Another example is barium magnesium fluoride, with a gap of 9.5 eV.

Mg3Sb1.1Bi0.9 exhibits a gap of about 0.24 eV.

The valence and conduction bands of LiMgP are separated by 2.43 eV.

Mg2YVO6 exhibits a gap of 2.9 eV.